Band gap
- GdSi₂: 0 eV
- Ce₂Re₃Si₅: 0 eV
- CaAlSiN₃: 4.91 eV
- Sm: 0 eV